formula	value (measured) [kOe]
Fe3C (Pnma, powder, 295 K): Most probable 57Fe hyperfine magnetic field (magnitude) at room temperature in cementite with 5% of its C replaced by B (nominal Fe3C0.95B0.05), unchanged from 205-207 kOe without boron	206
Y(MnSi)2 (I4/mmm, polycrystal, 295 K): Magnitude of the magnetic hyperfine field at 57Fe nuclei at room temperature in YMn2Si2 with 30% of the Mn replaced by Fe (330 kOe in iron metal); the authors take it to be transferred from Mn that is still ordered at room temperature, with no ordered moment on Fe itself	39.2
MnSO4 (Cmcm, powder): Saturation field of antiferromagnetic MnSO4 at low temperature: the applied magnetic field needed to force all Mn spins parallel (about 5 muB per Mn), the parallel state lying above the antiferromagnetic one in energy at zero field	250
HfFe2 (Fd-3m, 300 K): Magnitude of the 57Fe magnetic hyperfine field in magnetically ordered HfFe2 at 300 K, on the more populous of the two magnetically inequivalent Fe sites (three of every four Fe atoms); it would be zero without magnetic order	179